LaPtBN is metallic, so its bandgap is 0 eV. For Ta₃Pt, the bandgap is zero. GePtYb is a metal, with no bandgap. The bandgap of SmPt₃Si is 0 eV, as it is metallic. GePt has no bandgap: it is a metal. CaPtSi₃ is metallic, so its bandgap is 0 eV. SrPt₂Bi₂ is a metal, with no bandgap. Y₃Pt₄Ge₁₃ has no bandgap: it is a metal. CePt is a metal, with no bandgap. Pt0.5Ni0.5 has a bandgap of 0 eV. It is a metal.